Measured properties

In the laboratory, USb (Fm-3m) shows a unit cell of a = 6.191 Å, 29.66 Å³ per atom.

In the laboratory, H4C6SBr2O2 (Cc, 173 K) shows a unit cell of 13.84 Å³ per atom.

In the laboratory, Ca3(PO4)2 (R-3m) shows a unit cell of a = 5.249 Å, c = 18.674 Å.

In the laboratory, C7H11O4PS (P-1, 295 K) shows a unit cell of 10.15 Å³ per atom.